Ga0.997B0.003Se
Forbidden gap: 1.96 eV

Re₂B
Forbidden gap: 0 eV

ZrB₁₂
Forbidden gap: 0 eV

HoB₆
Forbidden gap: 0 eV